For RbGaGeS4, the bandgap is approximately 3.26 eV.

What is the bandgap of Mn3Ga? It has none, as it is a metal.

Ca2GeGa2S6O is characterized by a bandgap of 3.15 eV.

Take the bandgap of BaGa2GeSe6 to be approximately 2.22 eV.